Band gap
- Rb2InP2S7: 3.23 eV
- Cs2InP2S7: 3.24 eV